The valence and conduction bands of Cu1.92Zn0.98Ge0.18Si0.85Se4 are separated by 1.95 eV. The bandgap is 2.08 eV in Li3Ge3Se6, against 1.65 eV in KTbSe4. Cd5Te4Se's bandgap is 1.43 eV. Ba3Sc2Ag2Se2O5 ($E_g$ = 2.58 eV) is a semiconductor. Consider thallium selenoiodide, which has a bandgap of 1.86 eV.